Reported measurements

composition	value (measured) [cm-1/GPa]
Sb2S3 (Pnma, powder, orthorhombic Pnma, 300 K): Ag(3), linear coefficient at ambient pressure	3.6
ZnGa2Se4 (I-4, defect chalcopyrite, 300 K): A3 (third A mode), linear coefficient at zero pressure	3.03
In2O3 (Ia-3, powder, cubic bixbyite, 300 K): Tg mode at 628 cm-1, linear term at zero pressure	6
La2(WO4)3 (C2/c, powder, alpha, modulated scheelite-type, 300 K): Ag stretching mode at 823 cm-1	1.93
BaMoO4 (I41/a, powder): Pressure slope dω/dP of the Eg (ν4) MoO4 bending Raman mode at 358 cm-1 in scheelite BaMoO4, under hydrostatic pressure up to about 5.8 GPa (positive: stiffens on compression)	3.27
LuCrO3 (Pnma, powder, orthorhombic perovskite, 300 K): Ag(4) octahedral rotation mode	2.21
ZnGa2Se4 (I-42m, defect stannite, 300 K): A1 symmetry, first mode, linear coefficient at zero pressure	4.3
Li0.9Mg0.05NbO3 (R3c, doped, ferroelectric): A1(TO4), uniaxial compression along z, X(ZZ)X geometry; negative = softening under compression	-2.46
CuBiSeO (P4/nmm, powder): Pressure coefficient of the frequency of the second Eg Raman mode of BiCuSeO (M2, 88.0 cm-1 at ambient pressure); positive means the mode stiffens under compression	0.93
GaN (P63mc, 295 K): Linear shift of the E2(high) Raman mode of wurtzite GaN (566.7 cm-1 at ambient pressure) per GPa of hydrostatic pressure, up to 16 GPa at room temperature; positive means the mode stiffens on compression	3.75
ScVO4 (I41/amd, powder): Pressure coefficient dω/dP of the second T(Eg) translational Raman mode (165.6 cm-1 at ambient pressure) of zircon-type ScVO4, hydrostatic compression to about 8 GPa; negative means the mode softens with pressure	-0.05
AlN (P63mc, wurtzite, 300 K): E2(low) linear coefficient, run 1 (He medium)	0.05
CaCrO4 (I41/amd, powder, 295 K): Mean slope with hydrostatic pressure of the Raman frequency of the antisymmetric Cr-O stretching mode (nu3) of zircon-type CaCrO4, from 0 to 4.3 GPa at room temperature (positive means the frequency rises)	5.22
InN (P63mc, film, 295 K): Slope of the E2(low) zone-centre phonon frequency (88 cm-1 at zero pressure) with hydrostatic pressure (negative: softens on compression)	-0.35
TiS3 (P21/m, monoclinic): II-Ag internal mode (298 cm-1), second listed split component	2.12
C4H10N2O4 (P212121): Rise in wavenumber per GPa of hydrostatic pressure of the 391 cm-1 NH3+ torsion Raman mode of L-asparagine monohydrate (linear fit below 2.1 GPa, a range that spans transitions reported at about 0.1, 0.6 and 1.3 GPa; positive = stiffening)	3.7